Table 1. Band gap of some solids
Material	$E_g$ (eV)
Nb2GeC	0
CeC2	0
Ti2InC	0
Gd2CCl2	0.39
CuNi(CN)4	2.7
B4.3C	2.09